Band-gap energy
- Re2Y: 0 eV
- Y3Si5N9O: 4.0 eV